| Compound | Band gap (eV) |
|---|---|
| Al0.08In1.92Se3 | 1.8 |
| Al4SiC4 | 2.5 |
| zinc aluminum sulfide | 3.42 |
| strontium aluminate | 6.5 |
| VNi2Al | 0 |
| cadmium aluminum sulfide | 4.2 |
| aluminum monophosphide | 2.45 |
| Al2CdSe4 | 2.95 |
| Ta2Al | 0 |
| CsAl0.33W1.67O6 | 3.5 |